| Crystal | Band gap (eV) |
|---|---|
| YbFeO3 | 2.1 |
| YbNi4As2 | 0 |
| YbAlO3 | 5.0 |
| YbMnO3 | 1.35 |
| NaYbSe2 | 1.9 |
| YbCuGe | 0 |